B₄Ir₄Tm is a metal ($E_g$ = 0 eV). Another example is Cu0.55Ag0.4InTe2, with a forbidden gap of 0.89 eV. $E_g$(InBr) = 2.13 eV. Take the forbidden gap of Cu0.2Ag0.8InTe2 to be 0.93 eV. Hg₇InS₆Cl₅ is known to have a forbidden gap of around 2.54 eV. Another example is GaInP₂, with a forbidden gap of around 1.9 eV. NaInO₂ has a wider forbidden gap (3.9 eV) than CuGa0.25In0.75Se2 (1.13 eV). For TlInTe₂, the forbidden gap is 0.86 eV. Ba₅In₄Bi₅ has a forbidden gap of 0 eV. It is a metal.